URhGe has a band gap of 0 eV. It is a metal. What is the band gap of CeB2Rh2C? It has none, as it is a metal.